Values from experiment

formula	value (lab-measured) [% of Sr sites]
SrTiO3 (Pm-3m, powder): Upper bound on the solid solubility of Mg on the Sr site of SrTiO3 ceramics: single-phase Sr1-xMgxTiO3 forms only for x below this value	1